What is the bandgap of Lu2Fe3Si5? It has none, as it is a metal.

SrMg3SiN4's bandgap is approximately 3.9 eV.

The valence and conduction bands of Ir3Si5 are separated by about 1.2 eV.

The conduction band of BaSiN2 lies 4.1 eV above its valence band.